Al4SiO8 is characterized by a band gap of 7.7 eV.

Another example is Mg3Al2Si3O12, with a band gap of 8.7 eV.

For CeAu2Si2, the band gap is zero.

The band gap of trimanganese silicide (Mn3Si) is 0 eV, as it is metallic.